{"formula": "Al2SiO5 (Pnnm): Mean linear compressibility of andalusite's b axis (7.90 A, Pnnm), -(1/b) db/dP, under hydrostatic pressure from 1 bar to 37 kbar (positive: contracts)", "source": "lab-measured", "value [1e-4 1/kbar]": 2.2}
{"formula": "ZrFe2 (Fd-3m, polycrystal, 4.2 K): Relative change of the magnetisation per unit mass of ZrFe2 with hydrostatic pressure, d ln(sigma)/dP, at 4.2 K near zero pressure (uncertainty 0.3e-4 per kbar); negative means that compression lowers the moment", "source": "lab-measured", "value [1e-4 1/kbar]": -6.3}